Na₂Ti₆O₁₃ has a band gap of about 3.5 eV. Another example is NaRhO₂, with a band gap of 1.8 eV. Na₃PS₄ has a band gap of approximately 4.05 eV. Eg(NaSbTe₂) = 0.47 eV. Another example is NaCl, with a band gap of about 8.7 eV. Na₃Sb is known to have a band gap of around 1.1 eV. Na₂In₂GeSe₆ exhibits a band gap of about 2.47 eV. Na₂H₃C₃N₃O₄'s band gap is 5.06 eV. The band gap is 3.17 eV in Na₂In₂GeS₆, against 1.0 eV in NaZrCuSe₃.